Ti3AlC2 is metallic, so its band gap is 0 eV. Going from TiSe2 to Ti0.96Cu0.04O2, the band gap rises from 0.08 eV to 3.06 eV. The valence and conduction bands of CsTi0.5W1.5O6 are separated by 3.5 eV. The band gap of TiB is 0 eV, as it is metallic. SrLa2Ti3O10's band gap is approximately 3.14 eV.